Band gap
- Cd₄SiSe₆: 1.95 eV
- Cs4HgSe4HO0.5: 1.7 eV
- RuSe₂: 0.9 eV
- Cu1.95Zn1.1Sn0.96Se4: 1.01 eV